Laboratory data

formula	unit cell (experimental)
Co2MnAl (Fm-3m)	a = 5.755 Å